Table 4. Band gap of some solids
Material	Eg (eV)
Pb3Yb	0
Fe2Ge2Yb	0